Reported measurements

- AsS (C2/c, at 580 K, from measured enthalpy increments): heat of fusion (lab-measured) 6.7 kJ/mol